Values from experiment

composition, source, value [K]
Sn (I41/amd): Accepted transition temperature between β-Sn (stable above) and diamond-structure α-Sn (stable below) at ambient pressure, measured, 286.2
"NbSe2 (P63/mmc): Superconducting transition temperature of 2H-Mg0.12NbSe2, with 0.12 Mg per formula unit intercalated between the layers (not replacing Nb); lowered from about 6.7 K in the undoped crystal, with no marked change up to 0.06 Mg", measured, 6.2
"MnPS3 (C2/m): Néel temperature (antiferromagnetic order) with 7.5% of the Mn replaced by Mg, down from 78 K in undoped MnPS3", measured, 65
"CoPt3 (Pm-3m, polycrystal): Curie temperature (ferromagnetic order) of Cu3Au-ordered CoPt3 with half of the Co replaced by Cu (Co0.5Cu0.5Pt3)", measured, 190
"FeSi (P213, film, 10 nm, (111) face): Approximate ferromagnetic ordering temperature of the surface layer of a 10 nm FeSi(111) film capped with MgO; the film's interior, like bulk FeSi, does not order", measured, 200
"YMnO3 (Pnma, powder): Néel temperature, below which the Mn spins order as an incommensurate sinusoidal antiferromagnet, modulated along a and with neighbouring Mn planes antiparallel along b (Pnma)", measured, 42
"V2CoO4 (Fd-3m): Ferrimagnetic ordering temperature of Co1.3V1.7O4, which is CoV2O4 with 0.30 Co-on-V antisites per formula unit (about 150 K is quoted for nominal CoV2O4)", measured, 169
"Ni2GeO4 (Fd-3m, powder): Upper Néel temperature TN1, the first of two steps by which the paramagnet orders antiferromagnetically on cooling, with k = (1/2,1/2,1/2)", measured, 12.13
"Cr2CoO4 (Fd-3m, powder): Ferrimagnetic ordering (Curie) temperature of CoCr2O4 powder with 50% of the Co replaced by Ni, down from 99.5 K for undoped powder in the same study", measured, 89.2
"Ta (Im-3m, polycrystal): Approximate plateau to which the calorimetric Debye temperature of bcc Ta(1-x)Hf(x) falls for Hf fractions x above 0.5 (up to about 0.7), compared with 256 K for pure Ta", measured, 155